[lab-measured] YbB12 (Fm-3m, roughly, by hard x-ray photoemission): lanthanide valence = 2.9
[lab-measured] EuPd3 (Pm-3m, by x-ray absorption spectroscopy): lanthanide valence = 3
[lab-measured] EuMn2P2 (P-3m1, at a low temperature, by Mössbauer spectroscopy, on single crystals): lanthanide valence = 2
[lab-measured] EuCuAs (P63/mmc, at 300 K, by Mössbauer spectroscopy): lanthanide valence = 2